| Compound | Bandgap (eV) |
|---|---|
| MoTe₂ | 1.0 |
| MoRh₂ | 0 |
| HoMo₆S₈ | 0 |
| BaMoO₄ | 4.43 |